Some typical values of the bandgap are 5.0 eV for Sr(SbO3)2, 3.79 eV for holmium vanadate (HoVO4), 4.57 eV for disodium molybdate and 4.36 eV for zinc tantalate (ZnTa2O6).